The valence and conduction bands of Se (hexagonal) are separated by about 1.8 eV. Take the band gap of Sr₂GeSe₄ to be 2.0 eV. Consider AgCrSe₂, which has a band gap of 0.5 eV. E_g(Gd₂SnSe₅) = 1.7 eV. HoMo₆Se₈ is a metal, with no band gap. PbS0.5Se0.5 is known to have a band gap of around 0.33 eV. GaTe0.6Se0.4 is known to have a band gap of around 1.78 eV. LaS0.513Se0.487F has a band gap of 2.35 eV. Take the band gap of LiEuPSe₄ to be approximately 2.0 eV. CuIn₅Se₈ is a semiconductor whose band gap is approximately 1.32 eV.